Ca₅(PO₄)₂(SiO₄)'s gap is 5.16 eV.

It takes around 5.3 eV to lift an electron across the gap of indium borate.

Strontium orthoplumbate (Sr₂PbO₄) is characterized by a gap of 1.75 eV.

The gap is 3.6 eV in manganese monoxide (MnO), against 3.17 eV in Ti0.995Cu0.005O2.

The accepted value for the gap of zinc metavanadate is about 2.09 eV.